Band gap
- BiMnVO5: 1.8 eV
- calcium titanium oxide (CaTiO3): 3.5 eV